With a gap of around 1.12 eV, Nb3Cl8 is a semiconductor. Nb3Ag is a metal (E_g = 0 eV). LiNbO3 has a wider gap (4.0 eV) than FeNbO4 (2.05 eV). The gap of NbBr5 is approximately 2.0 eV. YNbO4 is a wide-gap material. Its gap is 4.4 eV. Nb3Be2 has a gap of 0 eV. It is a metal. Rb7NbAs4 is a semiconductor with a gap of around 1.8 eV. E_g(MgNb2O6) = 4.2 eV. The gap in Nb3Se12I amounts to 0.2 eV.